| Compound | $E_g$ (eV) |
|---|---|
| Sc(IO3)3 | 4.52 |
| SbTeI | 1.28 |